Measured properties

PbSe (Fm-3m): Largest shift of the X-ray diffraction peaks of bulk PbSe with 2% Ag, relative to undoped PbSe; positive is towards higher angle, as the lattice contracts when Ag replaces Pb by measurement -> value 0.2 degrees
LaScO3 (Pnma, powder, 295 K): ScO6 octahedral tilt angle, (180° - mean Sc-O-Sc angle)/2, with 40% of the La replaced by Y (up from 15.5° in LaScO3) by measurement -> value 17.4 degrees
P (R-3m, 298 K): Rhombohedral angle of A7 phosphorus under 9.72 GPa of hydrostatic pressure at 298 K (up from 57.823 degrees at 6.05 GPa, towards the simple-cubic 60 degrees) by measurement -> value 58.676 degrees
CuSeO3 (Pnma): In-plane Cu-O-Cu bond angle (+/- 0.5 degrees) at which the magnetic coupling crosses from ferromagnetic to antiferromagnetic as Te progressively replaces Se in perovskite Se1-xTexCuO3 by measurement -> value 127 degrees